Pt0.5Ni0.5 is a metallic conductor, and has no band gap. With a band gap of 3.51 eV, CsNiCl3 is a wide-gap material. LaNiPO is a metal, with no band gap. NiSbS is a metal (Eg = 0 eV). Eg(Lu2NiMnO6) = 1.56 eV. HfNi2Al is a metal (Eg = 0 eV). U3Ni3Sb4 (Eg = 0.27 eV) is a narrow-gap material. Ca2NiOsO6 is a narrow-gap material whose band gap is approximately 0.33 eV. LaNiSn has a band gap of 0 eV. It is a metal. Ni2SnU2 has a band gap of 0 eV. It is a metal.